How wide is the band gap in BaMgF4? It's approximately 9.5 eV. The conduction band of BaCuSeF lies 3.0 eV above its valence band. CuBaSiTe3 possesses a band gap of approximately 1.65 eV. BaSi2 is known to have a band gap of 1.3 eV. The band gap in BaB2O4 amounts to 6.2 eV. BaZr0.9999Bi0.0001O3 has a wider band gap (4.9 eV) than Ba4SiSb2Se11 (1.43 eV). The band gap of Li2BaGeS4 is 3.66 eV. Another example is BaGa4Se7, with a band gap of approximately 2.64 eV. It takes approximately 2.49 eV to lift an electron across the band gap of BaAu2S2.